Consider Cu2CdSnS4, which has an energy gap of around 1.38 eV. Consider PdPS, which has an energy gap of about 1.4 eV. HgGaInS4 is a semiconductor whose energy gap is 2.41 eV. CaFeOS exhibits an energy gap of 1.43 eV. With an energy gap of 1.33 eV, GeS0.39Se0.61 is a semiconductor. What is the energy gap of Nb21S8? It has none, as it is a metal.